- LaCo2Si2 (I4/mmm): unit cell (experimental) a = 4.018 Å, c = 10.08 Å, 16.27 Å³ per atom
- H2C2SN (P21/c, 100 K): unit cell (experimental) 12.24 Å³ per atom